Laboratory data

C12H14CuN4O5 (C2, 293 K) was studied experimentally, and its unit cell equals 9.43 Å³ per atom.

Nd3BWO9 (P63, powder, hexagonal, 300 K) was studied experimentally, and its unit cell equals a = 8.694 Å, c = 5.498 Å.

Bi4B2O9 (P21/c) was studied experimentally, and its unit cell equals 13.55 Å³ per atom.

As measured, FeSn (P6/mmm, hexagonal kagome (CoSn type)) is found to have a unit cell of a = 5.297 Å.

Ba3(VO4)2 (R-3m, powder) was studied experimentally, and its unit cell equals a = 5.785 Å, c = 21.317 Å.

CaTiSiO5 (C2/c) was studied experimentally, and its unit cell equals 12.44 Å³ per atom.

SrSiPt (P213) was studied experimentally, and its unit cell equals a = 6.485 Å.

As measured, Ba2CoCl6 (P21/c) is found to have a unit cell of 26.37 Å³ per atom.